zinc disulfide
Band gap: 2.7 eV

Cd0.9766Zn0.0234Te
Band gap: 1.51 eV